Some typical values of the band gap are 0 eV for Ta2N, 1.24 eV for TaCuS3, 2.5 eV for RbTaN2 and 0.26 eV for (TaSe4)2I.